Experimental results

Zn2SiO4 (Pnma, powder) | experimental | unit cell a = 10.29 Å, b = 6.67 Å, c = 5.07 Å
Eu7Cu44As23 (Fm-3m, 295 K) | experimental | unit cell a = 16.67 Å, 15.7 Å³ per atom
Ag (Fm-3m) | experimental | unit cell a = 4.07 Å, 16.9 Å³ per atom
H5C6NO3 (P21/c, 293 K) | experimental | unit cell 9.8 Å³ per atom
C10H9ClO2 (P-1, 296 K) | experimental | unit cell 10.6 Å³ per atom
V0.82Al0.18 (Im-3m) | experimental | unit cell a = 3.05 Å
LiZnP (F-43m) | experimental | unit cell a = 5.76 Å
Mg2SiO4 (Pnma, 295 K) | experimental | unit cell a = 10.21 Å, b = 5.98 Å, c = 4.75 Å, 10.4 Å³ per atom
NbNi3 (I4/mmm) | experimental | unit cell a = 3.62 Å, c = 7.41 Å, 12.1 Å³ per atom
InI3O9 (R-3, 293 K) | experimental | unit cell a = 9.77 Å, c = 14.18 Å, 15.0 Å³ per atom
C3O5N5F (P21/c, 150 K) | experimental | unit cell 12.7 Å³ per atom
PS (C2/c) | experimental | unit cell a = 9.77 Å, b = 9.05 Å, c = 8.75 Å
FeTi2S4 (C2/m, powder, monoclinic Cr3S4 type, I2/m setting) | experimental | unit cell a = 5.95 Å, b = 3.42 Å, c = 11.51 Å
NbS (P-6m2) | experimental | unit cell a = 3.35 Å, c = 3.2 Å, 15.6 Å³ per atom
Li2ZnGeO4 (Pc) | experimental | unit cell b = 5.45 Å
KC6O7N3H2 (P21/m, 295 K) | experimental | unit cell 11.9 Å³ per atom
K2Hg7 (P-3m1, powder) | experimental | unit cell a = 6.72 Å, c = 6.41 Å
C10H28N2PbI4 (P21/c, Ruddlesden-Popper n=1, monoclinic) | experimental | unit cell a = 16.56 Å, b = 8.76 Å, c = 8.77 Å
Ag2CoGaF7 (Imma, powder) | experimental | unit cell a = 7.31 Å, b = 10.35 Å, c = 7.68 Å
Ca (Fm-3m, 298 K) | experimental | unit cell a = 5.6 Å, 43.9 Å³ per atom
Ca3Ru2O7 (Cmc21, orthorhombic bilayer Ruddlesden-Popper, Bb2_1m setting, Bb2_1m setting, 295 K) | experimental | unit cell a = 5.38 Å, b = 5.53 Å, c = 19.59 Å
Sr2Li3TaN4 (Pnnm, 298 K) | experimental | unit cell a = 8.7 Å, b = 9 Å, c = 7 Å
SrFe2As2 (I4/mmm, powder, tetragonal ThCr2Si2 type) | experimental | unit cell a = 3.93 Å, c = 12.38 Å
GeRh (Pnma) | experimental | unit cell a = 5.7 Å, b = 3.25 Å, c = 6.48 Å, 15.0 Å³ per atom
SrTi2O5 (Cmm2) | experimental | unit cell a = 7.81 Å, b = 15.62 Å, c = 12.93 Å, 24.6 Å³ per atom
K3Nb3Si2O13 (P-62m) | experimental | unit cell a = 9.03 Å, c = 8.04 Å, 13.5 Å³ per atom
HfNi (Cmcm, polycrystal, 295 K) | experimental | unit cell a = 3.2 Å, b = 9.76 Å, c = 4.09 Å
C13H17Cl2N5O2Pt (P-1, 301 K) | experimental | unit cell 11.0 Å³ per atom
C2H5N7O4 (P21/c, 153 K) | experimental | unit cell a = 7.94 Å, b = 9.88 Å, c = 8.61 Å
C30H16NiO6S20 (P21/c) | experimental | unit cell a = 9.37 Å, b = 7.44 Å, c = 28.28 Å
Ti3Sb (Pm-3n, polycrystal, 295 K) | experimental | unit cell a = 5.22 Å
NdMn2Si2 (I4/mmm) | experimental | unit cell a = 4 Å, c = 10.51 Å, 16.8 Å³ per atom